Bandgap
- InI3 (P21/c): 2.71 eV
- rubidium iodate (RbIO3): 4.0 eV
- caesium antimony iodide: 2.04 eV
- Nb3Se12I: 0.2 eV
- Hg3Te2I2: 1.93 eV
- silver iodate: 3.4 eV